composition, source, elastic constant C12 [GPa]
Gd3Fe5O12 (Ia-3d), experimental, 125
"Li0.95Mg0.05 (Im-3m, 298 K)", experimental, 13.2
Ru (P63/mmc), experimental, 187.2
ZnAu (Pm-3m), experimental, 126.3
"ZrC0.94 (Fm-3m, 300 K)", experimental, 99
ZnSe (F-43m), experimental, 46.2
"Zn0.74Fe0.18Mg0.08Al2O4 (Fd-3m, doped, normal spinel)", experimental, 169
Cr3Si (Pm-3n), experimental, 98.7
ZnS (P63mc), experimental, 66.3
CaMg(CO3)2 (R-3), experimental, 69
Ca (Fm-3m), experimental, 18.22
VSi2 (P6222), experimental, 50.6
"MnSi (P213, cubic B20, 34 K)", experimental, 84.95
"ZrAl3 (I4/mmm, 295 K)", experimental, 70.5
"AgBr (Fm-3m, 195 K)", experimental, 34.14
UO2 (Fm-3m), experimental, 118.7
K (Im-3m), experimental, 3.15
"BAs (F-43m, 295 K)", experimental, 76
"Nb0.47Mo0.53 (Im-3m, 298 K)", experimental, 141.9
"Li2O (Fm-3m, 300 K)", experimental, 21.5
"Nb (Im-3m, 77 K)", experimental, 129.2
"FeF2 (P42/mnm, 1.5 K)", experimental, 98.72
RbCdF3 (Pm-3m), experimental, 37.3
Fe0.71Ni0.29 (Fm-3m), experimental, 91.57
NbSi2 (P6222), experimental, 75.9
"Nb0.56Mo0.44 (Im-3m, 298 K)", experimental, 141.8
Fe0.61Ni0.39 (Fm-3m), experimental, 109
"Ta0.096W0.904 (Im-3m, 298 K)", experimental, 197.4
YZn (Pm-3m), experimental, 46.5
"NaClO3 (P213, at 298 K, by ultrasonic pulse superposition, on a single crystal)", experimental, 13.9
FeCoNi (Fm-3m), experimental, 159
"LiF (Fm-3m, 300 K)", experimental, 42